With a forbidden gap of 2.15 eV, BaPd(SeO3)2 is a semiconductor.

PdSn is a metallic conductor, and has no forbidden gap.

The forbidden gap of PdSbTe is 0 eV, as it is metallic.

For PdTh2, the forbidden gap is zero.

CuPd is a metal, with no forbidden gap.

LuPd3 is metallic, so its forbidden gap is 0 eV.